How wide is the energy gap in MoH2Te2O8? It's about 3.39 eV. CsNdTa2O7's energy gap is around 4.4 eV.